The band gap is 1.4 eV for C26H16, 0 eV for V2AsC, 2.55 eV for K2PdC2, 0 eV for yttrium platinum borocarbide (YPt2B2C), 2.77 eV for Rb2PdC2, 0 eV for V8C7, 0 eV for Sc3FeC4, 0 eV for Ca5C60, 0 eV for Nb4AlC3 and 5.35 eV for RbCdCO3F.